Laboratory data

| formula | Debye temperature [K], lab-measured |
|---|---|
| HfNi2Sn (Fm-3m, calorimetric) | 280 |
| Y (P63/mmc) | 240 |
| Be (P63/mmc, calorimetric) | 1480 |
| YNiC2 (Cm, polycrystal, calorimetric) | 620 |
| WP2 (Cmc21, orthorhombic Cmc2_1, calorimetric) | 564 |
| Mo5PB2 (I4/mcm, ceramic, tetragonal Cr5B3 type, calorimetric) | 501 |
| WTe2 (Pmn21, from the heat capacity) | 134 |
| Ag8GeS6 (Pna21, polycrystal, elastic, 300 K) | 176 |
| Cr3Ir (Pm-3n, calorimetric) | 449 |
| Ca2RuO4 (Pbca, orthorhombic S-Pbca layered perovskite, calorimetric) | 400 |
| TeO2 (P41212, elastic, 303 K) | 231.9 |
| LuPdBi (F-43m, half-Heusler (MgAgAs type), calorimetric) | 194 |
| SrPtAs (P63/mmc, calorimetric) | 208 |
| SrRuO3 (Pnma, polycrystal, calorimetric) | 413 |
| Ti3SiC2 (P63/mmc, polycrystal, elastic) | 784 |
| Li0.3TaS2 (P63/mmc, doped, 2H, Li intercalated, calorimetric) | 221 |